Measured properties

composition & method & unit cell \\
\hline
C9H5N (P-1, 120 K) & experiment & 11.28 Å³ per atom \\
LiCoMnO4 (Fd-3m) & experiment & a = 8.058 Å \\
C10H10F6IN2Sb (P-1, 173 K) & experiment & a = 6.967 Å, b = 7.18 Å, c = 7.736 Å \\
H2CICl (Pna21, 180 K) & experiment & a = 7.967 Å, b = 4.87 Å, c = 21.351 Å, 20.71 Å³ per atom \\
BaSbPt (P-6m2) & experiment & a = 4.535 Å, c = 4.884 Å \\
Y0.35Sc0.6Ni2 (Fd-3m, C15 cubic Laves (MgCu2 type)) & experiment & a = 7.01 Å \\
Cu5H8C2I4N2O4 (P-1, 293 K) & experiment & 17.05 Å³ per atom \\
Th2Se5 (Pbcn) & experiment & a = 7.922 Å, b = 10.716 Å, c = 7.938 Å, 24.07 Å³ per atom \\
NdHSO5 (P21/c, 90 K) & experiment & 11.39 Å³ per atom \\
Na4Al3Si3ClO12 (P-43n) & experiment & a = 8.885 Å, 15.25 Å³ per atom \\
Li2LaTa2O7 (I4/mmm) & experiment & a = 3.925 Å, c = 19.089 Å, 12.25 Å³ per atom \\
CsGaCl4 (Pnma) & experiment & a = 11.66 Å, b = 7.16 Å, c = 9.41 Å, 32.73 Å³ per atom \\
Sr0.99875Eu0.00125H0.5F1.5 (Fm-3m) & experiment & a = 5.811 Å \\
C27H22N2O (P-1, 110 K) & experiment & 9.21 Å³ per atom \\
Nb4NiS8 (P63/mmc, 294 K) & experiment & a = 6.629 Å, c = 11.825 Å \\
K2SbF5 (Cmcm) & experiment & a = 6.264 Å, b = 13.697 Å, c = 6.51 Å, 17.45 Å³ per atom \\
Sr2NF (Fd-3m) & experiment & a = 10.692 Å \\
KLiYF5 (P21/c) & experiment & 13.68 Å³ per atom \\
Cu0.735Ga0.71Ge0.285S2 (I-42d) & experiment & a = 5.33 Å, c = 10.272 Å \\
SnH3CCl3 (Pnma, 293 K) & experiment & a = 6.411 Å, b = 9.564 Å, c = 10.637 Å, 20.38 Å³ per atom \\
AlBi2Te2BrCl4 (C2/c, 100 K) & experiment & 29.36 Å³ per atom \\
MnH8C3N2O6 (Pna21, 110 K) & experiment & a = 8.932 Å, b = 7.819 Å, c = 11.693 Å, 10.21 Å³ per atom \\
Sc0.71Al0.29N (Fm-3m) & experiment & a = 4.4 Å \\
H12RuSN4Cl2O2 (Pnma, 90 K) & experiment & a = 13.886 Å, b = 7.245 Å, c = 9.246 Å, 10.57 Å³ per atom \\
Y0.06V2O5 (Pmmn) & experiment & a = 11.515 Å, b = 3.566 Å, c = 4.373 Å \\
AsO2 (Pnma) & experiment & a = 8.597 Å, b = 5.235 Å, c = 7.269 Å, 13.63 Å³ per atom \\
Co0.03Fe0.97Si (P213) & experiment & a = 4.486 Å \\
Be3Fe4Si3SeO12 (P-43n) & experiment & a = 8.284 Å, 12.36 Å³ per atom \\
C7H5N (C2/c, 193 K) & experiment & 10.70 Å³ per atom \\
NdMnO3 (Pnma, 295 K) & experiment & c = 5.415 Å \\
Li4La3Ge4 (Immm, 200 K) & experiment & a = 4.512 Å, b = 6.933 Å, c = 15 Å, 21.33 Å³ per atom \\
DyAsO4 (I41/amd) & experiment & a = 7.063 Å, c = 6.304 Å, 13.10 Å³ per atom \\